formula	nanoindentation hardness (experimental) [GPa]
Cu3Sn (Cmcm, polycrystal)	6.2